Cr₃Rh has an energy gap of 0 eV. It is a metal.

It takes 0.17 eV to lift an electron across the energy gap of Sb1.97Cr0.03Te3.

Another example is SrCrO₄, with an energy gap of about 2.44 eV.

CrSBr exhibits an energy gap of 1.5 eV.

The energy gap in ErCrO₃ amounts to approximately 3.28 eV.

Cr₂B is a metal, with no energy gap.

CrTaO₄ (Eg = 2.82 eV) is a semiconductor.

CrOCl is known to have an energy gap of about 2.8 eV.

CrB is metallic, so its energy gap is 0 eV.

Take the energy gap of YCrB₄ to be around 0.2 eV.